Band gap
- NaFe(WO₄)₂: 2.3 eV
- AgBiSeO: 0.95 eV
- SrGeO₃ (Pm-3m): 2.7 eV
- dilithium tetraborate: 10.1 eV
- niobium(II) oxide: 0 eV
- In₂O₃(ZnO)₃: 2.6 eV
- lanthanum manganese oxide: 1.1 eV
- strontium indium oxide: 3.6 eV
- potassium tetratitanate (K₂Ti₄O₉): 3.54 eV
- Na₂La₂Ti₃O₁₀: 3.5 eV